Experimental results

## V2O3 (R-3c, powder): Critical Ti fraction x in (V1-xTix)2O3 above which the antiferromagnetic insulating ground state gives way, discontinuously, to an antiferromagnetic (spin-density-wave) metal (approximate)
Experimental results
value: 0.05 fraction x of V replaced by Ti